Laboratory data

NdRuSi (P4/nmm, for Nd) was studied experimentally, and its ordered moment equals 2.8 μB.

CsFe2Se3 (Cmcm, powder, for Fe, 3 K) was studied experimentally, and its ordered moment equals 1.8 μB.

As measured, YCo3 (R-3m, for Co) is found to have an ordered moment of 0.8 μB.

CoV3O8 (Ibam, alpha, orthorhombic Ibam, for Co, 5 K) was studied experimentally, and its ordered moment equals 3.5 μB.